| Crystal | Bandgap (eV) |
|---|---|
| molybdenum ditelluride (MoTe2) | 1.0 |
| Fe2Mo3O8 | 1.0 |
| TlMo6O17 | 0 |
| pentamolybdenum trisilicide | 0 |
| LaN5Si3 | 4.5 |
| aluminium nitride | 6.2 |
| Zn0.9Ga0.1N0.1O0.9 | 2.82 |
| Li0.5Zn0.5Ge1.5Ga0.5N3 | 3.27 |
| zinc carbodiimide (ZnCN2) | 4.32 |
| VN0.80 | 0 |